The accepted value for the band gap of silver gallium germanium sulfide is about 2.8 eV.

The conduction band of GaInP₂ lies approximately 1.9 eV above its valence band.

How wide is the band gap in GaSe0.7Te0.3? It's 1.79 eV.

The band gap of strontium thiogallate is 4.4 eV.

Gallium is metallic, so its band gap is 0 eV.

What is the band gap of GaLa₃? It has none, as it is a metal.

Ni₃Ga has a band gap of 0 eV. It is a metal.

The valence and conduction bands of CsGaS₃ are separated by 2.78 eV.

Ga₄SnS₇ and CuAl0.75Ga0.25O2 have band gaps of 3.1 and 3.17 eV, respectively.